Bandgap
- Ca6As1.01Sb0.99N2: 1.5 eV
- CaTiO3: 3.5 eV